Table 5. Bandgap of some solids
Material	E_g (eV)
LiLu(MoO4)2	3.58
LuMo6S8	0
LuMnO3	1.1
LiLuF4	11.0
LuIn3	0
LuI3	4.2